| Crystal | Band gap (eV) |
|---|---|
| CsCdTbSe3 | 2.67 |
| Cs3Bi2Br4.44I4.56 | 2.13 |
| Cs2SnCl2.35Br3.65 | 3.4 |
| Cs2Ga2Se5 | 2.08 |
| dicesium uranium hexachloride | 3.17 |
| Cs5Cu3Cl6I2 | 3.74 |
| CsMg0.25W1.75O6 | 3.5 |
| Cs4PbCl6 | 4.37 |
| CsIO2F2 | 4.5 |
| CsAgCdS2 | 2.42 |